Experimental results

composition, source, positron lifetime in a vacancy [ps]
"Nb (Im-3m, on an electron-irradiated pure sample, for Nb)", measured, 210